Co0.3Fe0.7Ge (P213, film) | experimental | unit cell a = 4.676 Å
ZrNiSn (F-43m, powder) | experimental | unit cell a = 6.108 Å